[experimental] Fe2CoGe (F-43m, polycrystal, 5 K): saturation moment per atom = 1.4 μB
[experimental] Ga2.73Ge0.27Fe (P42/mnm): saturation moment per atom = 0.047 μB
[experimental] Co1.97Fe0.98Si1.05 (Fm-3m, 4.2 K): saturation moment per atom = 1.4 μB
[experimental] SmMn2Ge0.8Si1.2 (I4/mmm, 1.5 K): saturation moment per atom = 0.27 μB
[experimental] Co2MnSn (Fm-3m, 5 K): saturation moment per atom = 1.3 μB
[experimental] Fe3Sn (P63/mmc, 2 K): saturation moment per atom = 1.7 μB
[experimental] CeVSb3 (Pbcm): saturation moment per atom = 0.36 μB
[experimental] MnFeCoSi (F-43m, 50 K): saturation moment per atom = 0.88 μB
[experimental] ErPd2Si2 (I4/mmm, along c, 1.8 K): saturation moment per atom = 1.5 μB
[experimental] DyFe5Al7 (I4/mmm, 2 K): saturation moment per atom = 0.16 μB
[experimental] Cu0.7Zn0.3Cr2S4 (Fd-3m, 4.2 K): saturation moment per atom = 0.43 μB
[experimental] Ba2FeMoO6 (Fm-3m, powder): saturation moment per atom = 0.36 μB
[experimental] DyCo4Ga (P6/mmm, 4 K): saturation moment per atom = 0.78 μB
[experimental] CuCr2O4 (Fddd, powder, orthorhombic distorted spinel, 2 K): saturation moment per atom = 0.1 μB
[experimental] CeSc0.88Sb (I4/mmm, 1.8 K): saturation moment per atom = 0.31 μB
[experimental] GdBO3 (C2/c, powder, 2 K): saturation moment per atom = 1.3 μB